FeC₂(SN)₂ is a wide-gap material. Its energy gap is about 3.2 eV. Consider Ca₅As₂(NH)₂, which has an energy gap of approximately 2.01 eV. The accepted value for the energy gap of lithium aluminum nitride (Li₃AlN₂) is 4.4 eV. Manganese silicon nitride possesses an energy gap of approximately 3.5 eV.